Consider HoNbO4, which has a band gap of approximately 4.93 eV. For Ho2O3, Eg = 5.3 eV. Eg(HoMnO3) = 1.35 eV. For Cs2HgGe3S8, the band gap is around 3.27 eV. Consider HgCl2, which has a band gap of 4.4 eV. BaHgSnS4 is known to have a band gap of approximately 2.77 eV. It takes around 1.17 eV to lift an electron across the band gap of Hg2GeSe4. Another example is KHgAs, with a band gap of approximately 0.14 eV. CaHg3 is a metallic conductor, and has no band gap. CaHg5 has no band gap: it is a metal.